Task: give the experimental result for Cs3B3Se10 (P-1).
Answer: unit cell 28.71 Å³ per atom